The conduction band of Mg(SbO3)2 lies about 4.05 eV above its valence band. BaMn2Sb2 and Rb3Sb have band gaps of 0.41 and 1.0 eV, respectively. For Sr3AlSb3, the band gap is about 0.7 eV. Take the band gap of BaHgSnS4 to be 2.77 eV. OsS2 is a semiconductor whose band gap is 2.0 eV.